CsBa2SnS4Cl
Band gap: 2.6 eV

SrCdSnS4
Band gap: 2.05 eV

SnS1.25Se0.75
Band gap: 1.71 eV

KInSn2S6
Band gap: 2.17 eV

Cs2Sn2Br3I3
Band gap: 1.56 eV

NpSn3
Band gap: 0 eV